Cu₃NaSn₂O₆ is known to have a band gap of about 2.2 eV. Al₄SiO₈ is known to have a band gap of 7.7 eV. Iron pyroborate (Fe₂B₂O₅) is a wide-gap material with a band gap of about 3.6 eV. Bismuth nickel oxide is a semiconductor. Its band gap is approximately 1.1 eV. Rb1.56Ni0.78Ti7.22O16 and nickel aluminate have band gaps of 2.45 and 3.34 eV, respectively.